Energy gap
- Li₃Ge₃Se₆: 2.08 eV
- LiLu(MoO₄)₂: 3.58 eV
- Li₂SnTeO₆: 4.0 eV
- Cs₂LiVO₄: 3.7 eV
- lithium barium fluoride: 9.8 eV
- LiLaMgWO₆: 3.7 eV
- CLYB (Cs₂LiYBr₆): 5.7 eV
- LiAsSe₂: 1.06 eV
- lithium gallium selenide: 3.57 eV
- Li₂PdO₃: 2.29 eV